V₂AlC is a metal, with no band gap.

AgAl0.2Ga0.8O2 possesses a band gap of 2.31 eV.